Hf2Rh is metallic, so its gap is 0 eV.

What is the gap of RhSe3? It is approximately 0.7 eV.

TiRh is a metallic conductor, and has no gap.

What is the gap of CeRhGe3? It has none, as it is a metal.

RhBi2 is a metal, with no gap.

What is the gap of CeRh3? It has none, as it is a metal.

Mo0.8Rh0.2 has no gap: it is a metal.

RhSc has no gap: it is a metal.

C2RhU2 is a metal, with no gap.

What is the gap of RhSi3Th? It has none, as it is a metal.